The accepted value for the band gap of AsSBr is 2.5 eV. The valence and conduction bands of SnSe0.67S0.3I0.03 are separated by 0.97 eV. The conduction band of C₂₀H₆F₁₂N₂S₂ lies 2.91 eV above its valence band. CsSbS₆'s band gap is 2.25 eV.